CsNiCl₃ possesses a gap of around 3.51 eV.

La₇Ni₃ is metallic, so its gap is 0 eV.

CsNiI₃ is a semiconductor. Its gap is 1.47 eV.

For NiCo₂S₄, the gap is zero.

Ni₁₂P₅ is a metallic conductor, and has no gap.

Y₂NiMnO₆ has a 1.68 eV gap.